Energy gap
- zinc tantalate (ZnTa2O6): 4.36 eV
- Sr3GeOS4: 4.1 eV
- calcium pyroniobate: 4.3 eV
- gallium(III) phosphate (GaPO4): 7.1 eV